Some typical values of the band gap are 2.15 eV for Cu3TiO4, 0 eV for Ti0.75Zr0.25, 3.7 eV for MgTiO3, 0.25 eV for Ti4O7, 0 eV for Ti6Sn5, 3.27 eV for Sr0.95Ti0.95Cu0.05O3, 3.44 eV for Zn2TiO4, 3.0 eV for Bi2Ti2O7, 0 eV for TiH2 and 0.93 eV for Ti3N4.